The bandgap of InNi3 is 0 eV, as it is metallic.

It takes 4.64 eV to lift an electron across the bandgap of Ba2In2Si3O10S.